Table 8. Band gap of some solids
Material	E_g (eV)
Ag2BaSnS4	1.88
CsAgCl2	4.17
MgAgSb	0.16
AgBiI4	1.72
Al2Ag2Bi2S3Cl8	2.2
Ba2MnO2Ag1.86Se2	1.18